Energy gap
- silver aluminium selenide (AgAlSe2): 2.55 eV
- Ga0.8In1.2Se3: 2.19 eV
- magnesium selenide (MgSe): 4.05 eV
- Rb2Cd(SeO3)2: 4.75 eV
- thallium monoselenide (TlSe): 0.74 eV
- Re6Se8Cl2: 1.58 eV